Pb₂GeSe₄ is a semiconductor with a band gap of around 1.42 eV. What is the band gap of GeS0.39Se0.61? It is about 1.33 eV. Mn0.55Zn0.45GeN2 has a 2.6 eV band gap. Ag₂ZnGeS₄ (E_g = 2.5 eV) is a semiconductor. What is the band gap of Cu₂ZnGeSe₄? It is approximately 1.63 eV. CsSmGeSe₄ has a band gap of around 2.2 eV.